Experiments find that CeIr3Si2 (Imma, along c, fitted above 100 K, from the magnetic susceptibility, on a single crystal) has an effective paramagnetic moment of 2.63 μB.

Experiments find that CsYbSe2 (P63/mmc, along c, fitted from 250 to 300 K, from a Curie–Weiss fit, on a single crystal) has an effective paramagnetic moment of 4.88 μB.

Experiment gives EuIrAl4Si2 (P4/mmm, along c, from the magnetic susceptibility, on a single crystal) an effective paramagnetic moment of 7.9 μB.

Experiments find that PrMg2Cu9 (P63/mmc, fitted above 100 K, from the magnetic susceptibility, on a single crystal) has an effective paramagnetic moment of 3.3 μB.

Experiment gives YbNi4P2 (P42/mnm, fitted from 50 to 400 K, from the magnetic susceptibility, on a polycrystal) an effective paramagnetic moment of 4.52 μB.

Experiment gives Tb2CoGa8 (P4/mmm, along c, up to 300 K, from the magnetic susceptibility, on a single crystal) an effective paramagnetic moment of 9.66 μB.